Another example is Cd0.9716Zn0.0284Te, with a bandgap of about 1.53 eV.

For YbCdSn, the bandgap is zero.